NaIn0.9Fe0.1O2 possesses a bandgap of approximately 2.8 eV. The bandgap of Li0.2Na0.8AsSe2 is 1.57 eV. With a bandgap of approximately 2.47 eV, Na2In2GeSe6 is a semiconductor. Zr3N4 (I-43d) has a 1.6 eV bandgap. Zn0.51Ga0.49N0.49O0.51 is a semiconductor. Its bandgap is approximately 2.65 eV. V3AsN is a metallic conductor, and has no bandgap. The conduction band of SrCaTa2(NO2)2 lies around 2.35 eV above its valence band. Yttrium(III) nitride (YN) has a 1.5 eV bandgap. The bandgap of Ca2InN is 0 eV, as it is metallic. Ca6Sb0.94Bi1.06N2 possesses a bandgap of 1.1 eV.